Some typical values of the band gap are 2.05 eV for Cu2CdGeS4, 1.36 eV for Cu2.07Zn1.06Ge0.86Si0.10Se4, 1.63 eV for Ba(CuSe)2, 1.62 eV for Cu3GdS3, 2.22 eV for Ba2ZnCu2(SeO)2 and 1.02 eV for CuInSe2.